With a band gap of 2.25 eV, Hg3S2I2 is a semiconductor. The band gap in PbSbO2I amounts to around 2.48 eV. SbTeI possesses a band gap of around 1.28 eV. With a band gap of approximately 1.72 eV, AgBiI4 is a semiconductor. Another example is Cs2TiI2Br4, with a band gap of around 1.38 eV. BiI0.3Br0.7 has a 0.2 eV band gap. With a band gap of about 6.2 eV, CsI is an insulator. HgI2 (tetragonal) has a 2.13 eV band gap. LuI3 (Eg = 4.2 eV) is a wide-gap material. Eg(Pb0.9Cd0.1I2) = 2.4 eV.